BaGa₂SiS₆ possesses a forbidden gap of about 3.75 eV. It takes 2.22 eV to lift an electron across the forbidden gap of Cu1.93Zn0.98Si1.03Se4. For UIrSi₃, the forbidden gap is zero. What is the forbidden gap of Tl₄SiS₄? It is 2.2 eV.